InRh2U2 is a metal, with no band gap. CeRhIn5 is a metal (Eg = 0 eV). The band gap of Eu3InP3 (0.5 eV) is narrower than that of InAs0.81P0.19 (0.56 eV). UPdIn has no band gap: it is a metal. Ga0.917In0.083As0.079Sb0.921 (Eg = 0.62 eV) is a semiconductor. For Ga0.6In0.4Sb, Eg = 0.4 eV. The band gap in Sr2InO3CuSe amounts to 1.88 eV. For In2FeS4, Eg = 1.38 eV. CuInS0.4Se1.6 is a semiconductor. Its band gap is around 0.99 eV.